## Zn0.9958Pt0.0042O (P63mc, nanostructure, UV-vis absorption)
Experimental results
band gap: 3.15 eV

## Ba(CuSe)2 (Pnma, diffuse reflectance)
Experimental results
band gap: 1.63 eV

## LiInSe2 (Pna21, UV-vis-NIR transmission, 300 K)
Experimental results
band gap: 2.83 eV

## Bi2Zr2O7 (Fm-3m, diffuse reflectance)
Experimental results
band gap: 2.9 eV

## Cu2Zn0.96Mg0.04SnSe3.88S0.12 (I-4, doped, kesterite, external quantum efficiency)
Experimental results
band gap: 1.01 eV

## GaSe (P63mc, film, 2 layers, scanning tunnelling spectroscopy (quasiparticle gap), 77 K)
Experimental results
band gap: 3.0 eV

## Zn(IO3)2 (P21, powder, optical absorption edge)
Experimental results
band gap: 3.9 eV

## CdS (P63mc, nanostructure, hexagonal (wurtzite), UV-vis absorption)
Experimental results
band gap: 2.46 eV

## Al0.89B0.11N (P63mc, film, optical band gap)
Experimental results
band gap: 5.8 eV

## AgGaS2 (I-42d, photoluminescence excitation, 77 K)
Experimental results
band gap: 2.7 eV

## GeSe (Pnma, nanostructure, 4 layers, diffuse reflectance)
Experimental results
band gap: 1.26 eV

## Ba2InBiS5 (Cmc21, UV-vis-NIR optical absorption)
Experimental results
band gap: 1.55 eV

## Gd4O4Se3 (C2/m, powder, diffuse reflectance)
Experimental results
band gap: 1.46 eV

## CuCd2InSe4 (F-43m)
Experimental results
band gap: 1.05 eV